In the laboratory, Sr2RuO4 (I4/mmm) shows a unit cell of a = 3.873 Å, c = 12.732 Å, 13.64 Å³ per atom.

According to lab measurements, Cs6Ho21Se34Cl (C2/m, 293 K) has a unit cell of 30.13 Å³ per atom.

According to lab measurements, BaFe2P2 (I4/mmm) has a unit cell of a = 3.84 Å, c = 12.442 Å, 18.35 Å³ per atom.

In the laboratory, MgTe (P63mc) shows a unit cell of a = 4.54 Å, c = 7.395 Å.